Sr2Ni0.8Zn0.2TeO6 exhibits a band gap of 3.76 eV. Pr₂TeO₂'s band gap is approximately 2.6 eV.